YCuOSe is characterized by a band gap of 2.58 eV. Mg2Cu is metallic, so its band gap is 0 eV. For Cu2CdSnS4, Eg = 1.38 eV. CuGa0.25In0.75Se2 exhibits a band gap of 1.13 eV.